Indium monotelluride has a band gap of about 0.22 eV.

Eg(indium antimonide) = 0.17 eV.

Consider indium monoselenide, which has a band gap of 1.25 eV.

How wide is the band gap in thallium indium sulfide (TlInS₂)? It's approximately 2.2 eV.